Values from experiment

In the laboratory, PdS (P42/m, 298 K) shows a formation enthalpy of -75 kJ/mol. According to lab measurements, CrCl2 (Pnnm, 298 K) has a formation enthalpy of -398 kJ/mol. In the laboratory, MgAg (Pm-3m, at 273 K, by solution calorimetry) shows a formation enthalpy of -37 kJ/mol. According to lab measurements, Tl3AgTe2 (P21/c, at 298 K, by electromotive force measurements) has a formation enthalpy of -149 kJ/mol.